Laboratory data

In the laboratory, Ti3Al (P63/mmc) shows an elastic constant C11 of 183.2 GPa.
According to lab measurements, Fe2Ni (Fm-3m) has an elastic constant C11 of 133.3 GPa.